The bandgap of Li2PdO3 (2.29 eV) is narrower than that of bismuth orthogermanate (4.1 eV).

BaZr0.84Fe0.16O3 is known to have a bandgap of approximately 3.0 eV.

Ba2TeO is characterized by a bandgap of 2.93 eV.